Values from experiment

- CoPdO2 (R-3m): Approximate temperature of the broad cusp (spin-glass-like freezing) in the low-field magnetization of PdCoO2 with 11% of the Co replaced by Mn: value (experimental) 18 K
- NaCN (Pmmn, powder): Antiferroelectric ordering temperature of the CN dipoles, Immm to Pmmn, with 4% of the Na in NaCN replaced by K (172 K in pure NaCN): value (experimental) 156 K
- Sr2FeO4 (I4/mmm, powder): Néel temperature, below which the Fe moments order as an incommensurate elliptical cycloidal spiral with k = (0.137, 0.137, 0), in zero field at ambient pressure: value (experimental) 55.8 K
- U(CoGe)2 (I4/mmm, polycrystal): Curie temperature (±5 K) of UCo2Ge2 with 50% of the Co replaced by Cu; ferromagnetic order of uranium moments along c, which gives way to type-I antiferromagnetic order below 94 K: value (experimental) 114 K
- Fe4N (Pm-3m, film): Curie temperature of Fe4N, below which the Fe spins order ferromagnetically (parallel): value (experimental) 750 K
- Mn2AlB2 (Cmmm): Neel temperature (antiferromagnetic order, with a ferromagnetic component appearing below about 95 K) with 54% of the Mn in Mn2AlB2 replaced by Fe, against 315 K undoped: value (experimental) 350 K
- Sr(CoAs)2 (I4/mmm): Néel temperature of the helical antiferromagnetic order induced by replacing 15% of Co with Ni (undoped SrCo2As2 does not order): value (experimental) 25.1 K
- Mn(GaSe2)2 (I-4): Néel temperature of tetragonal α-MnGa2Se4, below which the Mn spins order antiferromagnetically (second-order transition; powder neutron data indexed with propagation vector (1/2, 1/2, 0)), from the specific-heat peak: value (experimental) 6.4 K
- MnCoGe (P63/mmc, polycrystal): Ferromagnetic Curie temperature of mainly hexagonal MnCoGe with 10% of the Mn (not Ge) replaced by W, Mn0.9W0.1CoGe; down from 284 K at 3% W: value (experimental) 265 K
- LaGaO3 (R-3c, powder): Temperature of the first-order structural transition from orthorhombic Pbnm (below) to rhombohedral R-3c (above) in Al-free LaGaO3 (x = 0), the reference for a series in which replacing Ga by Al lowers it: value (experimental) 430.1 K
- PbF2 (Fm-3m, powder): Temperature at which cotunnite (alpha, Pnma) PbF2 changes irreversibly to fluorite (beta) on heating at ambient pressure: value (experimental) 601 K
- Cr3Te4 (C2/m, powder): Temperature below which a weak antiferromagnetic component (cell doubled along a and c) appears on top of the strong ferromagnetism: value (experimental) 80 K
- MoP (P-6m2): Superconducting transition temperature (onset of the resistance drop) at about 30 GPa, the lowest pressure at which it appears in run 2; none is seen down to 1.7 K at lower pressures. Solid cBN/epoxy insulation, so not strictly hydrostatic: value (experimental) 2.5 K
- MnCO3 (R-3c): Néel temperature of MnCO3 with 5% of Mn replaced by Fe. The order is uniaxial antiferromagnetic, with spins along the trigonal axis and no weak ferromagnetism, whereas pure MnCO3 powder in the same work is a basal-plane weak ferromagnet below 32.2 K: value (experimental) 35 K
- BaTiO3 (P4mm, polycrystal): Ferroelectric Curie temperature (tetragonal to cubic transition) with 10% of Ba replaced by Ca: value (experimental) 411 K
- BaTiO3 (P4mm, polycrystal, 97.7% dense): Ferroelectric Curie temperature (tetragonal to cubic) of BaTiO3 with 5% of the Ti replaced by Hf, down from 385 K in the undoped ceramic made the same way: value (experimental) 380 K
- NbRu (Pm-3m, polycrystal): Peak temperature of the forward martensitic transformation of NbRu from cubic CsCl type to tetragonal P4/mmm, on cooling at 1 K/min; a transition temperature, not an enthalpy: value (experimental) 1158 K
- Ba(AsPd)2 (P4/mmm): Calorimetric Debye temperature of the I4/mmm (ThCr2Si2-type) polymorph of BaPd2As2, lower than the 259 K of the P4/mmm polymorph measured in the same work; the value itself, not a difference: value (experimental) 144 K
- CrO2 (P42/mnm, powder): Néel temperature of the apparently antiferromagnetic order with V replacing 30% of the Cr (undoped CrO2 is ferromagnetic below 396 K): value (experimental) 18 K
- TiTe2 (P-3m1, film, 1 layer): Ordering temperature of the (2 × 2) charge density wave in single-layer TiTe2 with no Se, the starting point of the Ti(Te,Se)2 series: value (experimental) 110 K
- CrBr3 (R-3, film, 3 layers): Ferromagnetic ordering (Curie) temperature of a CrBr3 trilayer, taken where the hysteresis disappears (bulk quoted as 37 K): value (experimental) 37 K
- Ca(CoAs)2 (I4/mmm): Néel temperature of A-type antiferromagnetic order with 3% of the Co replaced by Ni, down from 52 K in the Ni-free crystal: value (experimental) 22 K
- Pt (Fm-3m): Melting temperature of platinum under a pressure of 39 ± 4.3 GPa (±250 K), up from 2041 K at ambient pressure: value (experimental) 3430 K
- CrGeTe3 (R-3, film, 2 layers): Ferromagnetic transition temperature of a two-layer sheet in a 0.075 T perpendicular field (approximate), against about 68 K in the bulk: value (experimental) 30 K